{"formula": "HoSi2Ru2 (I4/mmm, of the Ho moments, with k = (0.206, 0, 0), at 3 K, by neutron diffraction, on a single crystal, for Ho)", "source": "measured", "magnetic order": "antiferromagnetic"}